Some typical values of the bandgap are 0 eV for Fe, 0 eV for Fe₃Sc₂Si₅, 0.85 eV for FeSi₂ and 0 eV for Fe₃Th₇.